Ba₃SiSe₅ is a semiconductor whose band gap is around 2.58 eV.

Barium digermanide exhibits a band gap of approximately 1.0 eV.

Ba₄Ge₃S₉Cl₂ has a band gap of about 2.91 eV.

Ba₂InO₃F possesses a band gap of approximately 4.28 eV.

Barium monoaluminate (BaAl₂O₄) is characterized by a band gap of around 5.8 eV.

The band gap of Ba₂AlSbS₅ is around 2.57 eV.

What is the band gap of K₂BaSnS₄? It is about 3.09 eV.

The band gap of KBa₂Ta₃O₁₀ is about 3.5 eV.

Ba₂ScTaO₆ has a 4.66 eV band gap.

What is the band gap of BaPtSi₃? It has none, as it is a metal.